The band gap of BiPdSe is 0 eV, as it is metallic. For bismuth triiodide (BiI3), the band gap is 1.7 eV. Going from Mg3Sb1.2Bi0.8 to KBiFe2O5, the band gap rises from 0.24 eV to 1.6 eV.